Reported measurements

RbPtF6 (R-3, powder) by measurement -> unit cell c = 7.65 Å
ThAg2 (P6/mmm) by measurement -> unit cell a = 4.837 Å, c = 3.354 Å, 22.65 Å³ per atom
Na4CoAuO5 (P21/m) by measurement -> unit cell 12.99 Å³ per atom
C3H4ON (P-1, 150 K) by measurement -> unit cell 8.79 Å³ per atom
Se (P21/c, 299 K) by measurement -> unit cell b = 9.083 Å
Ca5Ni17Ge8 (Amm2) by measurement -> unit cell a = 4.026 Å, b = 25.226 Å, c = 8.986 Å
H3C2NO (P21/c, 293 K) by measurement -> unit cell 8.81 Å³ per atom
Au (Fm-3m, nanostructure) by measurement -> unit cell a = 4.077 Å
Ba4LuRu3O12 (R-3m, powder) by measurement -> unit cell a = 5.833 Å, c = 28.891 Å
FeS2 (P1) by measurement -> unit cell 13.24 Å³ per atom
Ti1.016Ni0.984 (P21/m) by measurement -> unit cell a = 2.898 Å, b = 4.108 Å, c = 4.646 Å
TiSnPt (F-43m) by measurement -> unit cell a = 6.16 Å, 19.48 Å³ per atom
V2O3 (C2/c) by measurement -> unit cell a = 8.6 Å, b = 5.002 Å
Li2CuO2 (Immm, powder, orthorhombic Immm) by measurement -> unit cell a = 3.662 Å, b = 2.864 Å, c = 9.395 Å
K3NaOs2O9 (P63/mmc, 293 K) by measurement -> unit cell a = 6 Å, c = 14.305 Å, 14.87 Å³ per atom
NiBiSe (P213) by measurement -> unit cell a = 6.214 Å
ThGa2 (P6/mmm) by measurement -> unit cell a = 4.249 Å, c = 4.253 Å, 22.17 Å³ per atom
Li2H2SeO5 (P21, 293 K) by measurement -> unit cell 11.30 Å³ per atom
ZnCr2O4 (Fd-3m, powder) by measurement -> unit cell a = 8.319 Å
Ir0.91Sn0.09O2 (P42/mnm, film) by measurement -> unit cell a = 4.495 Å, c = 3.142 Å
CaBiO2I (I4/mmm) by measurement -> unit cell a = 4.019 Å, c = 13.214 Å
Tb3AlN (Pm-3m, powder) by measurement -> unit cell a = 4.782 Å
RbCaF3 (Pm-3m) by measurement -> unit cell a = 4.445 Å, 17.56 Å³ per atom
Nb6C5 (C2/m) by measurement -> unit cell a = 5.447 Å, b = 9.435 Å, c = 5.447 Å